How wide is the bandgap in Cu₃V₂O₈? It's 2.0 eV.

Consider V₄O₇, which has a bandgap of 0.15 eV.

HfV₂ has no bandgap: it is a metal.

Lu0.5Er0.5VO4 is characterized by a bandgap of 3.68 eV.